Bismuth telluride chloride has a band gap of about 0.7 eV.

K₂SbF₂Cl₃'s band gap is around 4.01 eV.